The accepted value for the gap of Sr0.93La0.07TiO3 is around 3.15 eV.

TmV₂BiO₈ is characterized by a gap of 2.61 eV.

Ce₄Se₃O₄ has a gap of around 1.69 eV.

How wide is the gap in nickel chromite? It's approximately 1.8 eV.